| Material | Bandgap (eV) |
|---|---|
| Cr₃B₄ | 0 |
| silver chromite (AgCrO₂) | 1.68 |
| mercury chromium selenide | 0.84 |
| chromium(III) sulfide | 0.9 |
| chromium tantalate | 2.82 |
| strontium chromate(VI) (SrCrO₄) | 2.44 |